The valence and conduction bands of Pb5(VO4)3Cl are separated by about 2.99 eV.

UTeO is a metal, with no band gap.

Ti0.99Sn0.01O2 is a wide-gap material. Its band gap is 3.32 eV.

What is the band gap of BaZr0.92Fe0.08O3? It is 3.2 eV.